BaCuSeF is characterized by a band gap of 3.0 eV.

For Bi₂TeSe₂, the band gap is 0.25 eV.

Take the band gap of SiSe₂ to be 2.4 eV.

Cu2.07Zn1.06Ge0.86Si0.10Se4 has a band gap of around 1.36 eV.

E_g(ZnGa₂Se₄) = 2.2 eV.

The band gap of Sr₂GeSe₄ is around 2.0 eV.